Experimental results

| formula | highest zone-centre phonon [cm⁻¹], measured |
|---|---|
| CeFeAsO (P4/nmm, powder) | 450 |
| Li2W2O7 (P-1, powder) | 966 |